Reported measurements

Experiments find that SnSe2 (P-3m1, film) has an electron affinity of 5.2 eV.
Experiments find that TePb (Fm-3m) has an electron affinity of 4.6 eV.
Experiment gives C22F14 (P21/c, film, 10 nm, (100) face) an electron affinity of 4.1 eV.